Energy gap
- Pb₁₄As₆S₂₃: 1.38 eV
- Mg₂SnS₄: 2.05 eV